Some typical values of the bandgap are 1.5 eV for BiAgOS, 0 eV for AgBi, 1.92 eV for PbBi₂O₆, 0 eV for Nb₃Bi, 0.2 eV for Ge(BiTe₂)₂, 0.15 eV for Bi₂Te₃, 3.85 eV for BiPO₄ (P21/c), 3.01 eV for K0.5Bi0.5TiO3, 4.55 eV for Bi(BO₂)₃ and 2.3 eV for KBiP₂S₆.